Reported measurements

When Sn0.971In0.029S (Pnma, film, optical absorption) is measured, the band gap is 1.04 eV.

Researchers measured CdTe (F-43m, film, cubic zincblende, micro-photoluminescence, 300 K) and found that its band gap is 1.52 eV.

When ZrS2 (P-3m1, 1T) is measured, the band gap is 1.7 eV.

Researchers measured Cs2AgBiBr5.74I0.26 (Fm-3m, film, UV-vis absorption) and found that its band gap is 2.3 eV.

When CuCr0.97Mg0.03O2 (R-3m, film, 3R delafossite, optical transmittance and reflectance) is measured, the band gap is 2.73 eV.

When AgMnO2 (C2/m, powder, indirect optical transition) is measured, the band gap is 1.43 eV.

When Cu2MnSnS4 (I-42m, film, optical band gap) is measured, the band gap is 1.5 eV.

Researchers measured BaCu2SnS4 (P3121, film, optical absorption) and found that its band gap is 2.05 eV.

Researchers measured K3Ta3(BO6)2 (P-62m, powder) and found that its band gap is 4.2 eV.

Researchers measured CsIn0.33W1.67O6 (Fd-3m, diffuse reflectance) and found that its band gap is 3.5 eV.

When Ti0.98Gd0.02O2 (I41/amd, nanostructure, diffuse reflectance, 295 K) is measured, the band gap is 3.13 eV.

Researchers measured Cu2ZnSn0.3Ge0.7S4 (I-4, spectroscopic ellipsometry at room temperature) and found that its band gap is 1.98 eV.

Researchers measured Sn2SbS2I3 (Cmcm, film, optical measurement) and found that its band gap is 1.41 eV.

Researchers measured BaCu2SiSe4 (P3221, powder) and found that its band gap is 2.62 eV.

When Fe2O3 (R-3c, powder, UV-visible absorption) is measured, the band gap is 2.08 eV.

Researchers measured CrFeO3 (R-3c, diffuse reflectance at room temperature) and found that its band gap is 1.67 eV.

Researchers measured SnS (Pnma, film, layered SnS, optical transmission and reflection) and found that its band gap is 1.11 eV.

Researchers measured Pb10Ag3Sb11S28 (Pnma, powder, diffuse reflectance absorption edge) and found that its band gap is 1.39 eV.

Researchers measured Te2P2O9 (Cc) and found that its band gap is 4.3 eV.

Researchers measured V2Zn3O8 (Cmce, nanostructure, diffuse reflectance) and found that its band gap is 2.91 eV.

When InSb0.067P0.933 (F-43m, optical absorption (Reihlen 1990 data, 10 K) is measured, the band gap is 1.23 eV.

When Sn0.935In0.065O2 (P42/mnm, film, UV-Vis transmission) is measured, the band gap is 3.81 eV.

When BaTa2V2O11 (R-3m, powder, UV-vis diffuse reflectance) is measured, the band gap is 2.36 eV.

When WO3 (P21/c, powder, monoclinic, diffuse reflectance) is measured, the band gap is 2.64 eV.

Researchers measured CdSe0.2Te0.8 (F-43m, room-temperature optical absorption) and found that its band gap is 1.42 eV.

Researchers measured Ga2O3 (C2/m, film, beta (monoclinic), optical transmittance) and found that its band gap is 4.75 eV.

Researchers measured Ga2O3 (C2/m, film, beta, monoclinic, optical transmittance) and found that its band gap is 4.89 eV.

When Bi2Se3 (R-3m, trigonal layered, optical measurement) is measured, the band gap is 0.2 eV.

When KYGeS4 (P21) is measured, the band gap is 3.15 eV.

Researchers measured Mo0.98Ag0.02O3 (Pnma, film, optical absorption edge) and found that its band gap is 2.94 eV.

When NaOsO3 (Pnma, extrapolated to 0 K, by optical conductivity) is measured, the band gap is 0.1 eV.

Researchers measured LiZnAs (F-43m, optical absorption edge, 300 K) and found that its band gap is 1.51 eV.